Hg(CNO)2
Band gap: 4.4 eV

Cu(NCS)2
Band gap: 1.3 eV

Nb2AsC
Band gap: 0 eV

LuC2
Band gap: 0 eV

C24H56BiI9N4
Band gap: 1.58 eV

Zr3Al3C5
Band gap: 0 eV